The band gap of AlLa is 0 eV, as it is metallic. The band gap in CuAlSe2 amounts to 2.67 eV.